Table 5. Bandgap of some solids
Material	E_g (eV)
Sr2TiO4	3.52
Ti5S	0
TiSe2	0.08
Gd4Ti(SeO)4	0.38
Tl6SeI4	1.86
Tl4SiS4	2.2
Tl2In2SeS3	2.19
Cs2AgTlBr6	0.95
Tl2SnTe5	0.25
TlGaSnSe4	1.95